Experimental results

## Zn0.74Fe0.18Mg0.08Al2O4 (Fd-3m, doped, normal spinel)
Measured results
elastic constant C44: 146 GPa

## Fe79.6Ga20.4 (Im-3m)
Measured results
elastic constant C44: 120 GPa

## GaN (P63mc, film, wurtzite)
Measured results
elastic constant C44: 109 GPa

## EuTi0.95Nb0.05O3 (Pm-3m, cubic perovskite, 370 K)
Measured results
elastic constant C44: 112.6 GPa

## Fe0.105Ni0.895 (Fm-3m)
Measured results
elastic constant C44: 125 GPa

## FeCoNi (Fm-3m)
Measured results
elastic constant C44: 114 GPa

## V3Ge (Pm-3n, 300 K)
Measured results
elastic constant C44: 70.3 GPa

## NaCl (Fm-3m, 300 K)
Measured results
elastic constant C44: 12.68 GPa

## SnSe (Pnma, 300 K)
Measured results
elastic constant C44: 31.4 GPa

## LuNi2B2C (I4/mmm, 77 K)
Measured results
elastic constant C44: 59.7 GPa

## Mo3Sb7 (Im-3m, cubic, 300 K)
Measured results
elastic constant C44: 65 GPa

## CaNdGa3O7 (P-421m, 295 K)
Measured results
elastic constant C44: 38 GPa

## Sr2RuO4 (I4/mmm, tetragonal layered perovskite, 4 K)
Measured results
elastic constant C44: 69.5 GPa

## TaSi2 (P6422, 295 K)
Measured results
elastic constant C44: 143.7 GPa

## MoS2 (P63/mmc, few layer, 2H, 300 K)
Measured results
elastic constant C44: 16.4 GPa

## Fe0.95O (Fm-3m)
Measured results
elastic constant C44: 46.09 GPa